Laboratory data

| formula | unit cell, lab-measured |
|---|---|
| NaSi (C2/c, powder) | a = 12.17 Å, b = 6.55 Å, c = 11.15 Å |
| Mn0.2Co0.8NiGe (P63/mmc) | a = 3.998 Å, c = 5.089 Å |
| Ca11Re4O24 (I41) | a = 11.07 Å, c = 16.093 Å, 12.64 Å³ per atom |
| C8H4O6U (P-1, 293 K) | 11.97 Å³ per atom |
| YNiSn (Pnma, polycrystal) | c = 7.665 Å |
| C8H5N2 (P-1, 298 K) | 9.86 Å³ per atom |
| PbS (Fm-3m, 120 K) | a = 5.914 Å, 25.86 Å³ per atom |
| NaH (Fm-3m) | a = 4.88 Å, 14.53 Å³ per atom |
| V7O13 (P-1) | 9.93 Å³ per atom |
| FeTe (P4/nmm, powder, 295 K) | a = 3.82 Å, c = 6.29 Å |
| Be2B (Fm-3m) | a = 4.67 Å, 8.49 Å³ per atom |
| Nd2MoSe2O10 (P-1, 293 K) | 14.46 Å³ per atom |
| LiZn0.5Ga0.5 (Fd-3m) | a = 6.198 Å |
| EuGa2Te4 (Imma, 295 K) | b = 23.075 Å |
| Cu0.59Ga0.575Ge0.42S2 (I-42d) | a = 5.324 Å, c = 10.187 Å |
| Sr5Sn3 (I4/mcm) | a = 8.54 Å, c = 16.06 Å |